Experimental results

| formula | value [1e-7 1/(GPa K)], experimental |
|---|---|
| TiC (Fm-3m): Pressure derivative of the volumetric thermal expansion coefficient at constant temperature, from P-V-T data up to 8.1 GPa and 1273 K (negative: expansion falls under compression) | -3.62 |